Experimental results

compound, source, shear modulus [GPa]
UO2 (Fm-3m), experimental, 83
"Ca3Al2Si3O12 (Ia-3d, nanostructure, cubic garnet, 300 K)", experimental, 103
"CaSO4 (Cmcm, 295 K)", experimental, 29.3
LiCoO2 (R-3m), experimental, 80
Ca2.99Mg0.01Fe1.96Al0.04Si3O12 (Ia-3d), experimental, 89.7
"BN (F-43m, ceramic, zincblende)", experimental, 410
Si(NiO2)2 (Pnma), experimental, 79.5